Experimental results

K3TaO8 (I-42m, powder) | experimental | unit cell a = 6.8 Å
NaCa4B3O9 (Ama2, 295 K) | experimental | unit cell a = 10.68 Å, b = 11.286 Å, c = 6.485 Å, 11.50 Å³ per atom
Mg(BiO3)2 (P42/mnm, powder) | experimental | unit cell a = 4.826 Å, c = 9.719 Å
Sr2B5H3O11 (P1, 296 K) | experimental | unit cell 9.97 Å³ per atom